E_g(Al2O3 (sapphire)) = 9.0 eV.

The valence and conduction bands of AgAlO2 are separated by 2.95 eV.

What is the band gap of LiCaAlF6? It is 12.65 eV.

TaAl is a metal (E_g = 0 eV).

Tb2Al3Si2 is a metal, with no band gap.

For UAl3Ni2, the band gap is zero.

What is the band gap of LiAl? It has none, as it is a metal.

How wide is the band gap in Sr3Al2O6? It's 6.3 eV.

LiAlB14's band gap is 1.82 eV.

Mo3Al2C is a metal, with no band gap.